The band gap of copper manganese tin sulfide (Cu₂MnSnS₄) is 1.59 eV. Cu₇GeSe₅I is known to have a band gap of around 1.37 eV. The band gap of CuZr₂ is 0 eV, as it is metallic. With a band gap of 2.45 eV, Cu₂CdSiS₄ is a semiconductor. Copper diphosphide exhibits a band gap of around 1.55 eV. Cuprous nitride (Cu₃N) is a semiconductor. Its band gap is approximately 1.75 eV.